GeTe is characterized by a forbidden gap of 0.7 eV.

Cs4GeP4Se12 exhibits a forbidden gap of approximately 2.0 eV.

The forbidden gap of Cu2CdGeS3.2Se0.8 (1.88 eV) is narrower than that of EuCdGeSe4 (2.25 eV).

The forbidden gap of GeAs2 is approximately 1.06 eV.

Ag2GeO3 has a 1.8 eV forbidden gap.